CsNdNb2O7
Band gap: 3.64 eV

Cs4GeP4Se12
Band gap: 2.0 eV

Cs2SnCl2.35Br3.65
Band gap: 3.4 eV

CsAgCl2
Band gap: 4.17 eV